The forbidden gap in Rb3Sb2Br9 amounts to 2.48 eV.

The forbidden gap of Rb2TeCl6 is approximately 2.38 eV.

How wide is the forbidden gap in Rb2Sn2S8? It's 2.16 eV.

Rb2Hg6S7 possesses a forbidden gap of approximately 1.55 eV.

Rb3Cu8Se6 is a metallic conductor, and has no forbidden gap.

The valence and conduction bands of Rb2AgPS4 are separated by 2.6 eV.